Another example is Bi2Zr2O7, with a band gap of about 2.27 eV.

Bi3TiNbO9 is a wide-gap material whose band gap is 3.1 eV.

Bi4B2O9 has a band gap of approximately 3.02 eV.

It takes 0.9 eV to lift an electron across the band gap of BaFMgBi.

SrPt2Bi2 is metallic, so its band gap is 0 eV.

What is the band gap of AgBiI4? It is 1.72 eV.

How wide is the band gap in EuV2BiO8? It's 2.64 eV.

Bi2Mo3O12 has a band gap of around 2.88 eV.

Cs3(Sb0.43Bi0.57)2Br9 is known to have a band gap of 2.11 eV.

For BaBi4Ti4O15, the band gap is approximately 3.3 eV.